The conduction band of barium titanium oxide (BaTiO₃) lies 3.22 eV above its valence band.

How wide is the band gap in BaZnSnS₄? It's about 3.25 eV.

Ba2MnO2Ag1.86Se2 is a semiconductor whose band gap is about 1.18 eV.

The band gap of Ba2As1.25Sb0.75S5 is about 1.82 eV.

It takes around 4.07 eV to lift an electron across the band gap of Ba₃LaNb₃O₁₂.

BaFMgBi has a 0.9 eV band gap.

Ba0.928Ca0.072Si2 exhibits a band gap of around 1.17 eV.

The valence and conduction bands of Ba₃In₂O₆ are separated by 2.8 eV.

BaPtSi₃ has no band gap: it is a metal.

Another example is BaFe1.79Se3, with a band gap of 0.3 eV.